SnS0.1Se0.9
Band gap: 0.86 eV

SrZnSnS4
Band gap: 2.83 eV

SnTa3
Band gap: 0 eV

Rb2Sn4S9
Band gap: 2.56 eV

Rb2Sn2S8
Band gap: 2.16 eV

CePt2Sn2
Band gap: 0 eV